Values from experiment

formula	value (experimental) [A per unit x]
CaF2 (Fm-3m, powder): Slope da/dx of the cubic lattice constant with the fraction x of Ca replaced by Y in Ca1-xYxF2+x (one extra F per Y), linear fit for powders reacted below the melting point; positive means the lattice expands	0.2003